With an energy gap of 0.6 eV, V₂O₃ is a semiconductor.

For Sm₂CuO₄, the energy gap is 1.2 eV.

For Ni(HO)₂, $E_g$ = 3.5 eV.

The accepted value for the energy gap of Li0.016Ni0.984O is 3.85 eV.

The valence and conduction bands of Sr₃Ti₂O₅F₄ are separated by 3.51 eV.

Sr₂IrO₄ has a 0.62 eV energy gap.